- Ti2Cu3 (P4/nmm): formation enthalpy (lab-measured) -46.8 kJ/mol
- CuY (Pm-3m): formation enthalpy (lab-measured) -39 kJ/mol
- C10H8 (P21/c, 298.15 K): formation enthalpy (lab-measured) 78.53 kJ/mol
- CaCl2 (Pnnm): formation enthalpy (lab-measured) -795.4 kJ/mol
- Cu3SbSe3 (Pnma, powder, 298 K): formation enthalpy (lab-measured) -164 kJ/mol
- BaMoO4 (I41/a, powder, scheelite, tetragonal, 298.15 K): formation enthalpy (lab-measured) -1550 kJ/mol
- AlH3 (R-3c, by calorimetry): formation enthalpy (lab-measured) -11.4 kJ/mol
- TiSb (P63/mmc, powder, 298 K): formation enthalpy (lab-measured) -126.6 kJ/mol
- MgC2 (P42/mnm): formation enthalpy (lab-measured) 87.85 kJ/mol
- YMg (Pm-3m, powder): formation enthalpy (lab-measured) -25.2 kJ/mol
- Cs2PuCl6 (P-3m1, 298 K): formation enthalpy (lab-measured) -1950 kJ/mol
- Li3N (P6/mmm, by oxide melt drop solution calorimetry): formation enthalpy (lab-measured) -170 kJ/mol
- NdClO (P4/nmm, powder, 298 K): formation enthalpy (lab-measured) -980 kJ/mol
- Y5Mg24 (I-43m): formation enthalpy (lab-measured) -217.5 kJ/mol
- Na2SO4 (Fddd, powder, 298.15 K): formation enthalpy (lab-measured) -1388 kJ/mol
- KNO3 (Pnma, 298.15 K): formation enthalpy (lab-measured) -494.5 kJ/mol
- Na2MoO4 (Fd-3m, powder, 298.15 K): formation enthalpy (lab-measured) -1466 kJ/mol
- HfCo (Pm-3m): formation enthalpy (lab-measured) -95 kJ/mol
- Sn2Pd (I41/acd, at 300 K, by direct drop calorimetry): formation enthalpy (lab-measured) -150 kJ/mol
- NaTaO3 (Pnma, powder, orthorhombic perovskite, 298 K): formation enthalpy (lab-measured) -1378 kJ/mol
- NdIr2 (Fd-3m, powder): formation enthalpy (lab-measured) -202.8 kJ/mol
- AuSe (C2/m, powder, 298.15 K): formation enthalpy (lab-measured) -7.95 kJ/mol
- RbClO4 (Pnma, at 298 K): formation enthalpy (lab-measured) -437 kJ/mol
- Al2U (Fd-3m, give or take 0.035, at 293 K, by solution calorimetry): formation enthalpy (lab-measured) -93.2 kJ/mol